The band gap in CsSnBr0.99Cl2.01 amounts to approximately 2.42 eV.

CsPb2Cl5's band gap is approximately 4.27 eV.

For Cs2SnCl2.97Br3.03, $E_g$ = 3.59 eV.

The band gap of BiTeCl is 0.7 eV.